Measurements on AgBiS2 (P-3m1, load 0.147 N) yield a Vickers hardness of 0.593 GPa.

Measurements on Tl8.2Pb1.6Gd0.2Te6 (I4/m, load 0.2 N) yield a Vickers hardness of 1.17 GPa.

Measurements on ZrCo2Sn (Fm-3m, polycrystal, 100% dense, load 4.9 N) yield a Vickers hardness of 8.86 GPa.

By experiment, one obtains for EuLaCuS3 (Pnma, polycrystal, load 0.196 N) a Vickers hardness of 2.05 GPa.

By experiment, one obtains for UO2 (Fm-3m, polycrystal, 97.78% dense, load 9.807 N, 295 K) a Vickers hardness of 7.21 GPa.

By experiment, one obtains for MnCo2Si (Fm-3m) a Vickers hardness of 7.9 GPa.

Measurements on CrSi2 (P6422, (1-100) face) yield a Vickers hardness of 11.2 GPa.

By experiment, one obtains for Y2O3 (Ia-3, polycrystal, 99.99% dense, load 3 N) a Vickers hardness of 8.8 GPa.

Measurements on NiSb2 (Pnnm, load 0.049 N) yield a Vickers hardness of 4.12 GPa.

By experiment, one obtains for Tl9SbTe6 (I4/mcm, load 0.196 N) a Vickers hardness of 1 GPa.

Measurements on BaWO4 (I41/a, (001) face, load 0.49 N) yield a Vickers hardness of 1.393 GPa.

By experiment, one obtains for Ti1.08Nb0.9Cr4.02 (Fd-3m, load 4.9 N) a Vickers hardness of 8.96 GPa.

Measurements on Hf0.099Mo0.901 (Im-3m, load 9.81 N, 300 K) yield a Vickers hardness of 4.41 GPa.

By experiment, one obtains for Ag2.04Hg1.01As0.01S1.94 (P21/c, load 0.196 N) a Vickers hardness of 1.24 GPa.

By experiment, one obtains for FeB4 (Pnnm, polycrystal) a Vickers hardness of 15.4 GPa.

By experiment, one obtains for TaB (Cmcm, load 0.49 N) a Vickers hardness of 30.7 GPa.

Measurements on Mo5SiB2 (I4/mcm, 295 K) yield a Vickers hardness of 18 GPa.

Measurements on SrLuCuS3 (Cmcm, polycrystal) yield a Vickers hardness of 2.8 GPa.

Measurements on Cu3Se2 (P-421m, load 0.98 N) yield a Vickers hardness of 0.863 GPa.

Measurements on ScRh3B0.75C0.25 (Pm-3m) yield a Vickers hardness of 8.9 GPa.

By experiment, one obtains for FeTe2 (Pnnm) a Vickers hardness of 2.45 GPa.

Measurements on SrPrCuS3 (Pnma, polycrystal) yield a Vickers hardness of 3.3 GPa.

Measurements on Pt0.99Pd0.08Se2 (P-3m1, load 0.196 N) yield a Vickers hardness of 0.853 GPa.

By experiment, one obtains for Ag3Sb (Pmm2, load 0.98 N) a Vickers hardness of 1.76 GPa.